Measured properties

## TiAl2O5 (Cmcm, powder): Approximate wavelength of the optical absorption edge of Ni-doped Al2TiO5 (Al2-2xNixTi1+xO5, x = 0.1 to 0.4; Ni2+ plus Ti4+ replace two Al). Ni moves the edge to longer wavelength (lower energy) from below 400 nm in the undoped oxide, further with more Ni; the added absorption includes Ni2+ d-d bands, so it is not a band-to-band gap
Experimental results
value: 500 nm

## NaF (Fm-3m): Wavelength of the lowest-energy of three ultraviolet absorption peaks that Ag+ impurity ions add inside the band gap of NaF
Experimental results
value: 219 nm

## TaGaO4 (P2/c, powder): Wavelength of the Cr3+ 4A2 to 4T2 excitation peak, a d-d transition below the host gap, in GaTaO4 with 0.6% of the Ga replaced by Cr (Cr assigned to the Ga site, not the Ta site), at room temperature
Experimental results
value: 692 nm

## Lu2O3 (Ia-3, powder): Peak wavelength of the luminescence band assigned to F+ centres (oxygen vacancies holding one electron) in Eu-doped Lu2O3 nanopowder; lifetime about 1.4 ns
Experimental results
value: 400 nm

## Lu2SiO5 (P21/c, nanostructure): Wavelength of the maximum of the lowest-energy excitation band of the Ce3+ luminescence (4f to 5d absorption of the dopant, below the host band gap) in P21/c Lu2SiO5 with 1 at.% Ce
Experimental results
value: 370 nm

## P2W (C2/m, Cmc21 setting): Lattice constant c of the orthorhombic Cmc21 polymorph (beta-WP2), the alternative to monoclinic C2/m alpha-WP2; absolute value in the standard Cmc21 setting, not a difference
Experimental results
value: 0.498 nm

## Al2SiO5 (Pnma): Approximate wavelength of the lower-energy visible absorption band that dilute Cr3+ (no more than 0.3 wt% Cr2O3) adds to natural sillimanite. It is a transition within the Cr3+ ion, not a band edge, and resembles that of six-coordinated Cr3+, so it points to Cr on the octahedral Al site rather than on the Si site
Experimental results
value: 620 nm

## CsF (Fm-3m): Peak wavelength of the longest-wavelength component (about 1.75 eV) of the triplet absorption band assigned to the F centre (a fluorine vacancy holding one electron) in X-irradiated CsF
Experimental results
value: 707 nm

## Al2O3 (C2/m, powder): Wavelength of the higher-energy R luminescence line (internal 2E to 4A2 d-d transition, not a band gap) of trace Cr3+ on the octahedral Al site of theta-Al2O3
Experimental results
value: 683.8 nm

## LaAlO3 (R-3c, powder, 295 K): Peak wavelength of the O2- to Eu3+ charge-transfer band (valence band to the empty Eu 4f level inside the gap, not the host band gap) in LaAlO3 with 4% of La replaced by Eu, from the room-temperature photoluminescence excitation spectrum
Experimental results
value: 327 nm

## TiPd (Pm-3m, polycrystal, 873 K): Lattice constant a of the cubic CsCl-type (B2) parent phase of TiPd at 873 K, just after the reverse transformation from the orthorhombic B19 (Pmma) martensite on heating
Experimental results
value: 0.318 nm

## CdS (P63mc, 30 K): Wavelength of the A-exciton emission at 30 K in CdS with about 2e20 O per cm3 (about 1% of S replaced by O), red-shifted from 485.85 nm in oxygen-free CdS; a longer wavelength means a narrower gap
Experimental results
value: 503 nm

## YNbO4 (C2/c): Wavelength of the blue emission band of YNbO4 with 0.5% of the Y replaced by Bi3+; an absolute wavelength of the dopant-related luminescence, not a band edge
Experimental results
value: 440 nm

## BaLiF3 (Pm-3m): Peak wavelength of the strong Co2+ d-d absorption band (20,000 cm-1) from the high-spin 4T1(F) ground state up to 4T1(P), in BaLiF3 with 0.44 mol% Co presumed on the Li site
Experimental results
value: 500 nm